Values from experiment

formula & method & unit cell \\
\hline
Zn2AsHO5 (P-1) & experiment & b = 5.844 Å \\
ThFe5 (P6/mmm) & experiment & a = 5.121 Å, c = 4.052 Å, 15.34 Å³ per atom \\
Ga (C2/c, 248.15 K) & experiment & a = 2.766 Å, b = 8.053 Å, c = 3.332 Å \\
CuCl2 (C2/m) & experiment & 21.64 Å³ per atom \\
Zn0.95Mn0.05O (P63mc, doped, wurtzite) & experiment & a = 3.28 Å, c = 5.251 Å \\
NdB2Rh3 (P6/mmm, polycrystal) & experiment & a = 5.442 Å, c = 3.114 Å \\
PtC6O8N6H20 (P-1, 100 K) & experiment & 9.38 Å³ per atom \\
CaFe0.28Co1.72Ge2 (I4/mmm) & experiment & a = 4.003 Å, c = 10.333 Å \\
KPH3O4F (P21/c, 250 K) & experiment & 11.91 Å³ per atom \\
CsPbIBr2 (Pm-3m) & experiment & a = 5.926 Å \\
C14H8N2SSe2 (Pca21, 296 K) & experiment & a = 16.105 Å, b = 12.805 Å, c = 6.456 Å, 12.33 Å³ per atom \\
Li2Sb (P-62c) & experiment & a = 7.946 Å, c = 6.527 Å, 19.83 Å³ per atom \\
NdPPd (P63/mmc, 293 K) & experiment & a = 4.206 Å, c = 7.653 Å, 19.54 Å³ per atom \\
ZnNi (Pm-3m) & experiment & a = 2.908 Å, 12.30 Å³ per atom \\
C18H12O4S4 (P-1, 170 K) & experiment & a = 6.066 Å, b = 7.253 Å, c = 10.814 Å \\
Hf1.01Sc0.96Al6.03 (Pm-3m) & experiment & a = 4.086 Å \\